EuScCuS3
Bandgap: 1.63 eV

ScPt2
Bandgap: 0 eV